Laboratory data

| formula | value [at.% Ni], experimental |
|---|---|
| V (Im-3m, 1553 K): Solid solubility limit of Ni in bcc V at 1280 °C (the most Ni that dissolves at equilibrium; it rises with temperature) | 24 |